Some typical values of the energy gap are 1.7 eV for KHfCuS3, 4.12 eV for KPb2Br5, 3.9 eV for K2ZnS2, 0 eV for KHg, 1.44 eV for K2Fe4O7 and 2.02 eV for K4Hf3Se14.